Some typical values of the band gap are 0 eV for La₃Ni₂B₂N₃, 2.08 eV for MnAs₃H₄S₆N, 2.3 eV for CaSnN₂, 1.55 eV for Sn₃N₄, 3.4 eV for MnCN₂, 4.43 eV for Ba₂Si₅N₈, 0 eV for Ba₃N, 2.0 eV for Ni(CN)₂, 5.06 eV for Na₂HC₃N₃O₃ and 1.75 eV for Cu₃N.